Values from experiment

composition, source, value [A]
"K2SnCl6 (Fm-3m, powder, P21/n setting): Lattice constant c of monoclinic K2SnCl6 in the P21/n setting of P21/c (corresponds to cubic a)", lab-measured, 9.99
"FeSe2 (Pnnm, 116 K): Lattice constant a (Pnnm) at 116 K under 3.64 GPa, the cold end of a cooling run at nearly constant pressure (4.751 A at 197 K and 3.68 GPa; the authors judge the change on cooling to be within uncertainty)", lab-measured, 4.7446
"MgB2 (P6/mmm, powder, 16 K): Spacing along c between an Al plane and the adjacent B plane at 16 K in Mg0.5Al0.5B2, the naturally ordered MgB2/AlB2 superlattice of alternating single Mg and Al planes (n = 1), where the B planes relax towards Al", lab-measured, 1.62
"K2SnCl6 (P4/mnc): Measured lattice constant a of the unchanged tetragonal P4/mnc phase (two formula units; corresponds to cubic a divided by root 2), stable between about 255 and 262 K", lab-measured, 7.06
"InTe (I4/mcm, powder, 80 K): Bond length from Se to its two nearest (tetrahedral-site) In atoms in InTe0.8Se0.2, with 20% of Te replaced by Se, at 80 K; the In-Te bond in pure InTe is 2.821 A", lab-measured, 2.607
LaAlO3 (Pm-3m): Lattice constant a of cubic LaAlO3 compressed to a hydrostatic pressure of 63.05 GPa, lab-measured, 3.5401
"K2SnCl6 (P4/mnc, powder, P21/n setting, 40 K): Lattice constant a of the low-temperature monoclinic phase (No. 14) at 40 K, in the P21/n setting, whose axes correspond to those of the P4/mnc cell", lab-measured, 6.9831
"GaSb (F-43m): Ga-As nearest-neighbour bond length (+/- 0.02 A) in GaSb1-xAsx, one value given for compositions on both sides of the miscibility gap (x up to 0.11 and x from 0.9); it stays distinct from the Ga-Sb length", lab-measured, 2.46
"NiO (R-3m, film): Cubic rock-salt lattice constant of a NiO film with 12% Fe in place of Ni, unchanged from 4.172 A undoped", lab-measured, 4.172
"WO3 (P21/c, film): (200) interplanar spacing of monoclinic WO3 (P21/n axes) doped with a nominal 3 wt% Cr; the undoped film also gives 3.61 A, so no change is seen to 0.01 A", lab-measured, 3.61
"Na2MoO4 (Fd-3m, powder, 298 K): Tetrahedral W-O bond length at 298 K with all Mo replaced by W (the isostructural spinel end member Na2WO4, not a dilute dopant); longer than the Mo-O bond of 1.7716 A measured in pure Na2MoO4 in the same study", lab-measured, 1.783
"Sm2MnNiO6 (P21/c, powder, (P21/n setting, 300 K): Lattice constant a (P21/n setting) at 300 K with 11.8% Ni/Mn antisite disorder (Ni on Mn sites paired with Mn on Ni sites); slightly below the 5.35939 A of a sample with 3.8%", lab-measured, 5.3565